It takes about 3.46 eV to lift an electron across the bandgap of Na0.5Bi2.5Nb2O9.

Cesium sodium indium chloride (Cs2NaInCl6) is a wide-gap material. Its bandgap is approximately 4.9 eV.

For NaH4C3N3O4, $E_g$ = 5.06 eV.

NaAsSe2 is characterized by a bandgap of around 1.87 eV.

What is the bandgap of Na2Cr3As3? It has none, as it is a metal.

K8Na3Tl13 is a metal ($E_g$ = 0 eV).

Sodium (Na) has a bandgap of 0 eV. It is a metal.

The conduction band of sodium antimony disulfide (NaSbS2) lies around 1.73 eV above its valence band.

The accepted value for the bandgap of Na2Zn2S3 is 3.6 eV.

The bandgap in Na3InP2 amounts to 1.37 eV.